Pr3WO6Cl3 is a wide-gap material with a band gap of about 3.34 eV.

Another example is BaPrCuS3, with a band gap of 2.1 eV.

Praseodymium ruthenate has a band gap of 0.25 eV.

The band gap of praseodymium orthovanadate (PrVO4) is approximately 3.06 eV.

PrRh2Si2 has a band gap of 0 eV. It is a metal.

Pm is a metal ($E_g$ = 0 eV).

Palladium monotelluride (PdTe) has no band gap: it is a metal.

Y3Pd is a metal, with no band gap.

The band gap of palladium (Pd) is 0 eV, as it is metallic.

K2PdC2's band gap is 2.55 eV.